composition & method & Knoop hardness [GPa] \\
\hline
TiO2 (P42/mnm) & experiment & 8.62 \\
La3Ga5SiO14 (P321, (01-10) face, load 0.49 N) & experiment & 6.67 \\
Li2Si2O5 (Ccc2, polycrystal) & experiment & 7.2 \\
AlSb (F-43m) & experiment & 4 \\
AlN (P63mc, 295 K) & experiment & 12 \\
AlAs (F-43m) & experiment & 5 \\
ZnS (F-43m) & experiment & 1.75 \\
Al2O3 (R-3c, load 9.81 N) & experiment & 13.4 \\
RuO2 (Pa-3) & experiment & 20 \\